Experimental results

- KH (Fm-3m, 300 K): Volume collapse of KH at the pressure-induced rock-salt (B1) to CsCl-type (B2) transition near 4 GPa at room temperature (positive means the volume decreases): value (measured) 13.4 %
- BaSe (Fm-3m): Volume decrease of BaSe at the pressure-induced rock-salt (B1) to CsCl (B2) transition at 60 kbar (positive means the B2 phase is smaller): value (measured) 13.9 %
- Ni (Fm-3m, (110) face): Expansion of the spacing between the second and third atomic layers of Ni(110), as a percentage of the bulk spacing (positive means expanded; uncertainty 1): value (measured) 3.1 %
- Si (Fd-3m, film): Amount (up to) by which the lattice contraction from substitutional carbon in Si1-yCy, y below 0.012, exceeds that given by Vegard's linear rule between Si (5.431 A) and diamond (3.567 A); positive means the lattice shrinks more than the linear rule predicts: value (measured) 30 %
- Cu3P (P63cm): Occupancy of the Cu4 site (Wyckoff 6c, between the Cu-P honeycomb nets) in Cu2.79P near room temperature, 100% meaning no vacancies; copper vacancies are found only on the two 6c sites, Cu3 and Cu4, while the 2a and 4b sites are full: value (measured) 90 %
- SnTe (Fm-3m, 295 K): Stepwise decrease in volume when rock-salt SnTe turns orthorhombic at about 3 GPa and room temperature (positive: the volume shrinks): value (measured) 4 %
- Cu (Fm-3m): Change of the first-to-second interlayer spacing at the Cu(311) surface, relative to the bulk spacing (negative is a contraction): value (measured) -11.9 %
- FeSi2 (P4/mmm, nanostructure): Increase in the room-temperature mean-square vibrational displacement of Fe atoms in (112)-oriented alpha-FeSi2 nanoislands on Si(111) when their average height falls from 20 nm to 1.5 nm; positive means larger in the thinner islands: value (measured) 12 %